| Material | Eg (eV) |
|---|---|
| La3Ir4Sn13 | 0 |
| GeSnS3 | 2.23 |
| K3AgSn3Se8 | 1.8 |
| Ag2SnTe3 | 0.08 |
| SnWO4 (α) | 1.7 |
| tin(IV) sulfide (SnS2) | 2.2 |